Experiment gives TeH9C3Se2F5 (P21/c, 100 K) a unit cell of 12.14 Å³ per atom. Experiments find that CoCuP2O7 (P1, 293 K) has a unit cell of 10.79 Å³ per atom. Experiment gives TaSnSe2 (P63/mmc, powder) a unit cell of a = 3.42 Å, c = 18.38 Å. Experiments find that NbTiV (Im-3m) has a unit cell of a = 3.206 Å. Experiment gives Cs3Ge4Au (Pmmn) a unit cell of a = 7.179 Å, b = 12.993 Å, c = 6.122 Å, 35.69 Å³ per atom. Experiment gives PbSO3 (P21/m) a unit cell of a = 4.542 Å, b = 5.333 Å, c = 6.413 Å. Experiments find that AgGaTe2 (I-42d) has a unit cell of a = 6.29 Å, c = 11.95 Å. Experiments find that KVF3 (Pm-3m) has a unit cell of a = 4.1 Å.